What is the band gap of AuTl₂? It has none, as it is a metal.

AuTl is a metallic conductor, and has no band gap.

What is the band gap of AuAl? It has none, as it is a metal.

AuSn₂ has no band gap: it is a metal.

RbAu(IO₃)₄ has a band gap of approximately 2.5 eV.

AuMn has no band gap: it is a metal.

The band gap of AuAl₂ is 0 eV, as it is metallic.

UAuCu₄ is a metallic conductor, and has no band gap.

ZnGeAs₂ exhibits a band gap of approximately 1.15 eV.

In0.82Ga0.18As possesses a band gap of around 0.54 eV.